Measured properties

compound, source, elastic constant C44 [GPa]
"Mn2.43Fe0.47Ca0.12Al1.98Si3O12 (Ia-3d, 298 K)", lab-measured, 94